| Compound | Bandgap (eV) |
|---|---|
| MgO | 7.8 |
| Mg2PN3 | 5.0 |
| MgSnN2 | 2.3 |
| MnGeN2 | 2.5 |
| Mn2Au | 0 |
| Cu2MnGeS4 | 2.21 |
| Ni3Mn | 0 |
| Sr2MnGe2OS6 | 3.2 |
| MnSe | 2.5 |
| MnPS3 | 3.0 |